| Material | E_g (eV) |
|---|---|
| LaNi₂Ge₂ | 0 |
| GeI₂ | 2.59 |